As measured, SnSe (Pnma, 300 K) is found to have an elastic constant C55 of 17.9 GPa.
NdScO3 (Pnma) was studied experimentally, and its elastic constant C55 equals 81.2 GPa.
Al2SiO5 (Pnnm) was studied experimentally, and its elastic constant C55 equals 87.8 GPa.
As measured, Fe2SiO4 (Pnma) is found to have an elastic constant C55 of 57.4 GPa.